Gap
- KP15: 1.8 eV
- PRuTi: 0 eV
- CeCd3P3: 0.75 eV
- InAs0.81P0.19: 0.56 eV
- RhP2: 1.0 eV
- Mg2PN3: 5.0 eV
- CoPS: 0.4 eV
- CuP2: 1.55 eV
- Pb3P2S8: 2.4 eV
- EuMn2P2: 0.68 eV